## Bi (R-3m, 300 K): Volume per atom of the bcc phase of Bi (high-pressure Bi-V), extrapolated to 1 atm by a Vinet fit to compression data up to 222 GPa at 300 K; the volume itself, not a change from R-3m
Experimental results
value: 31.6 A^3/atom

## Zr (Im-3m, polycrystal, 295 K): Volume per atom of bcc (beta) Zr compressed to 60.0 GPa at room temperature (down smoothly from 17.514 A^3 at 36.0 GPa, with no isostructural collapse)
Experimental results
value: 15.727 A^3/atom

## Se (R-3m, powder, 295 K): Volume per atom V0, extrapolated to zero pressure, of a third-order Birch-Murnaghan fit to the volume of beta-Po-type Se against pressure at about 94-120 GPa (with B0 = 83 GPa and B0' = 3.77)
Experimental results
value: 20.1 A^3/atom